Laboratory data

According to lab measurements, Ta0.18V0.82C (Fm-3m) has a Young's modulus of 438 GPa.
According to lab measurements, Si3N3.71O0.22 (Fd-3m) has a Young's modulus of 583.8 GPa.
In the laboratory, Y2O3 (Ia-3, polycrystal) shows a Young's modulus of 176 GPa.
According to lab measurements, Ti2Zr3C2N3 (Fm-3m) has a Young's modulus of 460 GPa.
According to lab measurements, B12P2 (R-3m, polycrystal) has a Young's modulus of 454 GPa.
In the laboratory, Pu (P21/m, polycrystal, 18.36 K) shows a Young's modulus of 139 GPa.
In the laboratory, LaHo2NbO7 (Cmcm, 96.8% dense) shows a Young's modulus of 184.1 GPa.
In the laboratory, Zr2.025Ni2Sn0.975 (P42/mnm, 99.1% dense, 295 K) shows a Young's modulus of 171 GPa.
In the laboratory, Fe0.784Ni0.216 (Im-3m) shows a Young's modulus of 149 GPa.
According to lab measurements, SiC1.017B0.015 (P63mc, 6-layer polytype, 98% dense, 293 K) has a Young's modulus of 415 GPa.
According to lab measurements, Zr0.852Y0.148O1.926 (Fm-3m, 97.3% dense) has a Young's modulus of 219.2 GPa.
In the laboratory, Fe4N (Pm-3m, powder) shows a Young's modulus of 159 GPa.
According to lab measurements, Ti2.13Ni2Sn0.87 (P42/mnm, 295 K) has a Young's modulus of 209 GPa.
In the laboratory, NiO (Fm-3m, 298 K) shows a Young's modulus of 231.9 GPa.
In the laboratory, TiNiSn (F-43m) shows a Young's modulus of 171.6 GPa.
In the laboratory, ZrCo (Pm-3m, polycrystal, 296 K) shows a Young's modulus of 132 GPa.
According to lab measurements, Ti0.126Mo0.865C0.009 (Im-3m, 295 K) has a Young's modulus of 285.6 GPa.
In the laboratory, Zn (P63/mmc) shows a Young's modulus of 101.8 GPa.
According to lab measurements, U3Si2 (P4/mbm, polycrystal, 94% dense, 295 K) has a Young's modulus of 130.4 GPa.
In the laboratory, ZnS (P63mc) shows a Young's modulus of 87.3 GPa.
According to lab measurements, Ti0.456Mo0.536C0.008 (Im-3m, 295 K) has a Young's modulus of 159.6 GPa.
In the laboratory, Ta0.33Fe0.45Al0.22 (P63/mmc) shows a Young's modulus of 297 GPa.
According to lab measurements, B13C2 (R-3m) has a Young's modulus of 475 GPa.
In the laboratory, Gd2Zr2O7 (Fm-3m, 98.25% dense) shows a Young's modulus of 191.8 GPa.